| Compound | E_g (eV) |
|---|---|
| Li₆PS₅I | 3.91 |
| iodine | 1.3 |
| stannous iodide (SnI₂) | 2.4 |
| germanium diiodide (GeI₂) | 2.59 |